[experimental] CsBr (Pm-3m): Activation enthalpy for migration of a Cs vacancy (approximate barrier height), from diffusion and conductivity at 300-550 degC, assuming Schottky defects predominate: value = 0.58 eV
[experimental] GaN (P63mc, film): Photon energy at the maximum of the blue luminescence band from electrons recombining with holes on dilute Cd acceptors (Ga site) in wurtzite GaN, at low temperature: value = 2.7 eV
[experimental] BeO (P63mc): Peak photon energy of the emission of the exciton trapped at a Zn impurity in BeO, lower than the 6.7 eV self-trapped exciton emission of undoped BeO (the band's position, not a shift): value = 6 eV
[experimental] KTaO3 (Pm-3m): Vogel-Fulcher (not Arrhenius) activation energy of the Li-induced dipolar relaxation, from the frequency shift of the permittivity maximum, in KTaO3 with 7% of K replaced by Li: value = 0.088 eV
[experimental] ZnSnP2 (I-42d): Height above the valence band maximum of the shallow hole trap (acceptor level A1) that the authors assign to the Zn-on-Sn antisite; positive means inside the gap; uncertainty 0.01 eV: value = 0.12 eV
[experimental] CdTe (F-43m, film, 80 K): Valence-band shear deformation potential b for tetragonal strain along [001], from the light-hole/heavy-hole exciton splitting of a biaxially compressed (001) layer at 80 K: the gaps split by 2|b(e_zz - e_xx)|, tensile strain positive; negative b means stretching along [001] makes the heavy-hole gap the lower one; uncertainty 0.18 eV: value = -0.91 eV
[experimental] GaSe (R3m): Height above the valence-band top of the shallower of two acceptor levels found in Li-doped p-type GaSe (0.02 to 0.21 at.% Li; Li site not stated, and the abstract does not assign this level to Li itself): value = 0.04 eV
[experimental] WSe2 (P63/mmc): Depth below the conduction band minimum (positive = below) of the electron trap D2 in bulk 2H-WSe2, measured by DLTS and assigned to the W vacancy's (-1/-2) charge transition level by comparison with DFT: value = 0.52 eV
[experimental] CdSe (P63mc, 90 K): Height above the valence band edge of the acceptor level attributed to the doubly ionised Cd vacancy (the main sensitising centre), from the optical threshold of infrared quenching of photoconductivity: value = 0.64 eV
[experimental] GaAs (P63mc, nanostructure, 10 K): Energy of the below-gap luminescence peak that Si doping (nominally 6e18 cm-3) produces in wurtzite GaAs at 10 K, attributed to donor-acceptor pair recombination involving Si. It lies below the 1.516 eV exciton peak of undoped wurtzite GaAs in the same study, and is an impurity transition, not the band gap: value = 1.47 eV
[experimental] CaF2 (Fm-3m): Formation energy of one anion Frenkel pair (a separated F vacancy plus F interstitial, both charged); positive is an energy cost. The probable value from the authors' conductivity fits compared with earlier work: value = 2.7 eV
[experimental] CdS (P63mc): Ionisation energy (vacuum level minus valence-band maximum, positive when the band lies below vacuum) of a CdS surface by photoemission, quoted from earlier work as the single experimental value for comparison with the nonpolar (10-10) and (11-20) faces. The table does not say which face was measured: value = 7.26 eV